| Material | Energy gap (eV) |
|---|---|
| U₃Sb₄Co₃ | 0 |
| UCoAl | 0 |
| cobaltic oxide | 1.8 |
| CuSnCrS₄ | 0.9 |
| trichromium silicide (Cr₃Si) | 0 |
| praseodymium chromite (PrCrO₃) | 3.2 |